| formula | value [ln(activity), dimensionless], lab-measured |
|---|---|
| Pd (Fm-3m, 1273 K): Natural logarithm of the thermodynamic activity of Zn dissolved at 1 at% in fcc Pd at 1273 K. It is the partial molar Gibbs energy of Zn over RT, relative to pure Zn (whose reference phase the source does not state), and includes the ideal mixing term; it is not an enthalpy. Negative means Zn is more stable in Pd than in pure Zn | -15.24 |